Ag2HgSnS4 is characterized by a forbidden gap of approximately 1.38 eV. For CdHgC4(SN)4, the forbidden gap is 3.27 eV.